GeSbBiTe4 is known to have a gap of approximately 0.2 eV.

The accepted value for the gap of BiOI is 1.79 eV.

LuBi is a metallic conductor, and has no gap.

For C24H56BiI9N4, the gap is 1.58 eV.

BiMnO3 possesses a gap of approximately 0.9 eV.

KBiP2S6 is characterized by a gap of around 2.3 eV.